Table 1. Bandgap of some solids
Material	E_g (eV)
EuMn2P2	0.68
Eu3In2P4	0.5
LiMgP0.83V0.17O4	3.9
cadmium phosphide	0.55